K₂ZnS₂ is a wide-gap material. Its forbidden gap is 3.9 eV. ZnSnSb₂'s forbidden gap is around 0.4 eV.